For Y3Si5N9O, Eg = 4.0 eV.

What is the band gap of Y4S3(Si2O7)? It is 3.6 eV.

Potassium fluorosilicate (Eg = 9.6 eV) is an insulator.

The conduction band of LiGaSiS4 lies approximately 4.11 eV above its valence band.